It takes approximately 2.0 eV to lift an electron across the band gap of terbium dioxide (TbO2). The band gap in lutetium orthophosphate (LuPO4) amounts to around 8.27 eV. For RbNdTa2O7, Eg = 4.54 eV. The valence and conduction bands of mercury(II) sulfate (HgSO4) are separated by 4.13 eV. Ferric oxide (Eg = 2.2 eV) is a semiconductor. Mg3Al2Si3O12 (Eg = 8.7 eV) is an insulator.